{"formula": "InSe (P-6m2): Height above the valence-band maximum (positive = into the gap) of the deep acceptor level that Zn doping creates in InSe, about the same for 0.05 to 0.5 at.% Zn in the melt; ascribed to defects or complexes of interlayer Zn, not to substitutional Zn", "source": "measured", "value [eV]": 0.6}
{"formula": "GaCuSe2 (I-42d): Optical bowing coefficient b of the lowest band gap of CuGa(Se1-xTex)2, defined by Eg(x) = (1-x)Eg(CuGaSe2) + x Eg(CuGaTe2) - b x(1-x); positive b means that replacing Se by Te puts the gap below the linear interpolation (measured by Chatraphorn et al. 1985)", "source": "measured", "value [eV]": 0.34}
{"formula": "Se (P21/c): Indirect band gap of trigonal Se (P3121 or P3221), the chain phase that monoclinic P21/c Se converts to; the gap itself, not a difference (higher of two quoted measurements)", "source": "measured", "value [eV]": 1.85}
{"formula": "ZnSe (F-43m, 295 K): Energy of the localized level of O on the Se site above the ZnSe conduction-band edge, from a band-anticrossing fit to measured gaps of ZnSe1-xOx with x up to 0.0135 at 295 K (positive means inside the conduction band)", "source": "measured", "value [eV]": 0.22}
{"formula": "Ni (Fm-3m): Experimental heat of solution of Cu in fcc Ni in the dilute limit, per Cu atom, relative to the pure metals (positive means endothermic)", "source": "measured", "value [eV]": 0.09}
{"formula": "SrTiO3 (Pm-3m, doped, cubic perovskite, 130 K): l - m of the t2g conduction bands at Gamma; splitting = (l-m)(1+nu)*strain for uniaxial strain along [100]", "source": "measured", "value [eV]": 4.03}
{"formula": "GaP (F-43m, 80 K): GaP's valence-band tetragonal shear deformation potential b (Pikus-Bir convention), which sets the heavy-hole/light-hole splitting 2|b||e_zz - e_xx|; negative means the Mj = 3/2 band moves down under uniaxial compression. Measured under uniaxial compression, not biaxial strain, and converted with estimated compliances (±0.15 eV)", "source": "measured", "value [eV]": -1.3}
{"formula": "PbCl2 (Pnma): Effective formation energy per vacancy in PbCl2, 0.51 +/- 0.05 eV (positive = costs energy): the Arrhenius energy E of the intrinsic Cl-vacancy mole fraction, x = 270 exp(-E/kT), under Schottky disorder, so one third of the energy of a set of one Pb and two Cl vacancies. The two Cl sites are not distinguished", "source": "measured", "value [eV]": 0.51}
{"formula": "BN (P-6m2, powder): Optical band gap of BN in the wurtzite phase, from vacuum-ultraviolet reflectance (uncertainty 0.5 eV; an optical onset, not necessarily the indirect fundamental gap); the wurtzite phase's own value, not a difference", "source": "measured", "value [eV]": 8.7}
{"formula": "LaRhO3 (Pnma, film, 12 nm, 10 K): Depth of the valence-band maximum below the Fermi level (positive = below; a lower bound on the band gap, not the full gap) in undoped LaRhO3, the x = 0 reference of a La1-xSrxRhO3 film series", "source": "measured", "value [eV]": 0.54}
{"formula": "GaTe (C2/m): Height above the valence band maximum of the shallow acceptor level in undoped GaTe, tentatively assigned to the (0/-) transition of the Ga vacancy (Ga site not identified)", "source": "measured", "value [eV]": 0.14}
{"formula": "AlFe (Pm-3m): Binding enthalpy of the first Fe-sublattice vacancy trapped in the nearest-neighbour shell of a trace In atom on an Al site in B2 FeAl (positive means attraction)", "source": "measured", "value [eV]": 0.23}
{"formula": "NiO (R-3m, nanostructure): Optical (Tauc) band gap of NiO nanoparticles doped with a nominal 1.5% V (by weight, added as V2O5); lower by 0.03 eV than the 3.65 eV of undoped particles", "source": "measured", "value [eV]": 3.62}
{"formula": "LiCl (Fm-3m): Photon energy of the F absorption band of LiCl: the 1s to 2p transition of the electron bound at a neutral Cl vacancy. Measured values run from 3.25 to 3.3 eV, against a host band gap of 9.4 eV", "source": "measured", "value [eV]": 3.25}
{"formula": "C (P63/mmc, film, 1 layer): Increase in the work function of monolayer graphene on copper on doping with 3.4 at% Si (Si-doped minus undoped; positive means a larger work function)", "source": "measured", "value [eV]": 0.13}
{"formula": "CdTe (F-43m): Position of the near-midgap deep level in Ge-doped CdTe, measured upward from the valence band top; lower end of the reported range 0.65 to 0.69 eV (dilute doping)", "source": "measured", "value [eV]": 0.65}
{"formula": "InCuS2 (I-42d): Band-gap bowing parameter (size of the x(1-x) term) of CuInS2xSe2-2x alloys, with Se replacing S across the CuInS2-CuInSe2 series; the gap rises nonlinearly with sulphur fraction x, so Se lowers it", "source": "measured", "value [eV]": 0.14}
{"formula": "TiSi2 (Cmcm, film): Activation energy (kinetic barrier, not an enthalpy) of the C49-to-C54 transition in arsenic-containing polycrystalline TiSi2 films formed on Si implanted with 5e15 As/cm2, up from 3.5 eV at 2e15 As/cm2; the authors ascribe the rise to arsenic precipitates pinning the C49 phase", "source": "measured", "value [eV]": 7.8}
{"formula": "KTaO3 (Pm-3m, film, 295 K): Approximate shift of the near-band-gap transitions of KTaO3 on going from the cubic Pm-3m crystal to the tetragonal ferroelectric phase (c-phase, i.e. P4mm) held by -2.1% biaxial compression on SrTiO3(001), at room temperature; tetragonal film minus cubic crystal, positive means a wider gap", "source": "measured", "value [eV]": 0.4}
{"formula": "LiInS2 (Pna21, 13 K): Photon energy of the blue photoluminescence band of LiInS2 at 13 K, assigned to a transition from a donor level (sulfur vacancy or its complex) to the valence band; the same crystal's band gap is 3.73 eV at 77 K (vacancy concentration not stated)", "source": "measured", "value [eV]": 2.7}
{"formula": "CdTe (F-43m, film, zincblende, 80 K): hydrostatic gap deformation potential", "source": "measured", "value [eV]": -3.71}
{"formula": "BaSnO3 (Pm-3m, film): Reduction enthalpy of BaSnO3: the enthalpy to form one doubly charged O vacancy and two conduction electrons, releasing half an O2 molecule (positive means it costs energy), derived from earlier measurements on films reduced and then quenched", "source": "measured", "value [eV]": 2.94}
{"formula": "TiO2 (Pbca, nanostructure): Band gap of TiO2 in the anatase structure from an indirect-transition Tauc plot (the gap itself, not a difference), equal to the 3.25 eV of brookite (Pbca) found the same way", "source": "measured", "value [eV]": 3.25}
{"formula": "Cu2O (Pn-3m, film): Acceptor level of dilute nitrogen in Cu2O, about 0.14 eV above the valence band maximum (positive is upward into the gap), in films with hole densities up to about 1e17 cm-3", "source": "measured", "value [eV]": 0.14}